For Cu2ZnSn0.1Ge0.9S4, the band gap is 2.2 eV.

IrSn2 is metallic, so its band gap is 0 eV.

Sn4As3 is metallic, so its band gap is 0 eV.

For SrSn(PO4)2, the band gap is around 3.76 eV.